| Material | Bandgap (eV) |
|---|---|
| CsSc(SeO₃)₂ | 5.2 |
| scandium monophosphide (ScP) | 1.1 |
| scandium bromide (ScBr₃) | 3.5 |
| ScTlS₂ | 1.51 |